Ti₂Nb is metallic, so its band gap is 0 eV. Ti₄Ir₂O is metallic, so its band gap is 0 eV.